| Crystal | Bandgap (eV) |
|---|---|
| Cu(NCS)₂ | 1.3 |
| YRu₂B₂C | 0 |
| C₂₂H₂₂N₂O₂S₂ | 2.73 |
| yttrium dicarbide (YC₂) | 0 |